Measured properties

compound & method & band gap [eV] \\
\hline
Al0.85Ga0.15As0.56Sb0.44 (F-43m, quantum-efficiency edge, 295 K) & experiment & 1.52 \\
LiSi2N3 (Cmc21, powder) & experiment & 6.4 \\
Ti0.939P0.089O1.972 (I41/amd, film, UV-vis transmission) & experiment & 3.24 \\
MgGeN2 (Pna21, film, optical transmittance) & experiment & 4.28 \\
CaMoO4 (I41/a, tetragonal scheelite, optical absorption) & experiment & 4.5 \\
Eu(ZnAs)2 (P-3m1, absorption edge in infrared reflectivity and transmission, 300 K) & experiment & 1.12 \\
SrTiO3 (Pm-3m, nanostructure, diffuse reflectance) & experiment & 3.16 \\
EuHgGeSe4 (Ama2, UV-vis-NIR diffuse reflectance) & experiment & 1.97 \\
VZn2BiO6 (P-1, powder, diffuse reflectance) & experiment & 2.4 \\
TiZnN1.8O0.2 (P63mc, optical absorption onset (approximate)) & experiment & 2.0 \\
Sr(ZnN)2 (P-3m1, powder) & experiment & 1.6 \\
Zn3In2S6 (P3m1, optical absorption) & experiment & 2.8 \\